| Compound | Eg (eV) |
|---|---|
| HfS0.4Se1.6 | 1.35 |
| Ta0.5Hf0.5N0.5O1.5 | 2.27 |
| SrHgSnS₄ | 2.72 |
| Hg₃AsSe₄I | 2.13 |
| Cs₂Hg₆S₇ | 1.63 |
| CsHgYSe₃ | 2.54 |